| Crystal | Band gap (eV) |
|---|---|
| YbCuAl | 0 |
| Cu1.96Zn0.99Ge0.28Si0.74Se4 | 1.86 |
| MgZn₃Te₄ | 2.4 |
| Cu2.06Zn1.02Ge0.57Si0.41Se4 | 1.54 |